Band-gap energy
- Mg2Ge0.4Si0.6: 0.75 eV
- ruthenium monosilicide: 0.26 eV
- UPt₂Si₂: 0 eV
- Cu₆Si₆O₂₄H₁₂: 3.8 eV
- Ce₂Rh₃Si₅: 0 eV
- Mn₄Si₇: 0.6 eV
- LiLaSiS₄: 3.71 eV
- SmPt₂Si₂: 0 eV
- cadmium metasilicate: 5.1 eV
- EuCu₂SiS₄: 2.36 eV